| Compound | Eg (eV) |
|---|---|
| C18H42Bi2I9N3 | 2.02 |
| Gd2CCl2 | 0.39 |
| CH6BF4N3 | 6.42 |
| SrC6 | 0 |
| Cr3C2 | 0 |
| C22H22N2O2S2 | 2.73 |
| CeC2 | 0 |
| C22H14 (P-1) | 1.78 |
| Nb2SnC | 0 |
| K2Pb3C3O9F2 | 4.32 |